Cd0.5Ca0.5O has a 2.83 eV band gap.

Ca6SiGeO2 is a semiconductor whose band gap is 0.84 eV.